What is the band gap of Ce₇Rh₃? It has none, as it is a metal.

What is the band gap of CeAl₄Ni? It has none, as it is a metal.